| Material | Band gap (eV) |
|---|---|
| lanthanum monoxide | 0 |
| terbium dioxide | 2.0 |
| Sr2Mg(BO3)2 | 7.21 |
| cadmium ferrite (CdFe2O4) | 2.3 |
| Ga1.4In0.6O3 | 3.98 |
| C30H38N2O2S2 | 2.52 |
| LuRhO3 | 2.2 |
| LiLu(MoO4)2 | 3.58 |
| dilithium oxide | 8.0 |
| lanthanum phosphate | 8.7 |